Table 4. Forbidden gap of some solids
Material	$E_g$ (eV)
OsS2	2.0
OsAs2	0.9
NaOsO3	0.1
AgBi(PSe3)2	1.4
Cs4GeP4Se12	2.0
PdP2	0.65